NbAs (I41md) | measured | unit cell a = 3.452 Å, c = 11.68 Å, 17.39 Å³ per atom